The band gap in SrCaTa2(NO2)2 amounts to 2.35 eV.

The accepted value for the band gap of Sr2YTaO6 is approximately 4.7 eV.

Sr3Ge2O4Se3 exhibits a band gap of approximately 2.96 eV.

Another example is SrScCuS3, with a band gap of approximately 2.24 eV.